| compound | value [fraction of anion sites], lab-measured |
|---|---|
| HfN (Fm-3m, 1873 K): Solubility limit of oxygen on the nitrogen site of rock-salt HfN at 1600 °C, as the largest x in single-phase HfN1-xOx | 0.2 |